Experimental results

compound, source, band gap [eV]
"ZnO (P63mc, film, optical absorption edge)", measured, 3.22
"MgSiN2 (Pna21, film, optical transmittance)", measured, 5.77
"Gd2O3 (Ia-3, nanostructure, diffuse reflectance)", measured, 4.97
"Mg3Sb1.2Bi0.8 (P-3m1, trigonal La2O3-type, FTIR spectroscopy with Kramers-Kronig analysis, 300 K)", measured, 0.24